composition & method & value [GPa/K] \\
\hline
SiO2 (P42/mnm, polycrystal): Temperature derivative of stishovite's isothermal bulk modulus, (dK_T/dT)_P, from P-V-T data up to 10 GPa and 1273 K. It equals K_T^2 times the pressure derivative of the volume thermal expansion coefficient (K_T = 294 GPa), so the negative sign means that expansion falls under pressure. Uncertainty 0.011 GPa/K & experiment & -0.041 \\
Mo (Im-3m): Pressure dependence of the thermal expansion of bcc Mo, reported as (dK_T/dT)_P, which equals K_T^2 times the pressure slope of the volume expansion coefficient (K_T = 260 GPa); negative means that the expansion coefficient falls under pressure. Fitted to measured volumes up to 31 GPa at 300-1673 K, uncertainty 0.001 GPa/K & experiment & -0.019 \\
Fe2O3 (R-3c, powder): Clapeyron slope dP/dT of the boundary at which Cmcm (CaIrO3-type) Fe2O3 forms from the intermediate Rh2O3(II)-type or perovskite high-pressure phase, near 59 GPa; positive means the transition pressure rises with temperature & experiment & 0.0022 \\